For CeRh3C, the band gap is zero. What is the band gap of Bi4Rh? It has none, as it is a metal. RhSeCl exhibits a band gap of 1.4 eV. Rh2O3 (I) exhibits a band gap of about 1.4 eV.